Values from experiment

formula	unit cell (lab-measured)
Ba2Cu(BO3)2 (Pnma)	b = 11.29 Å
YbMo6S8 (R-3)	a = 9.151 Å, c = 11.392 Å, 18.36 Å³ per atom